CaMg2AlN3 is characterized by a band gap of 3.54 eV.

Tristrontium aluminate exhibits a band gap of around 6.3 eV.

Cadmium aluminum sulfide is a wide-gap material with a band gap of 4.2 eV.

CeAuAl3 is a metallic conductor, and has no band gap.

AgAl0.2Ga0.8O2 is known to have a band gap of 2.31 eV.

The band gap of Al2Y is 0 eV, as it is metallic.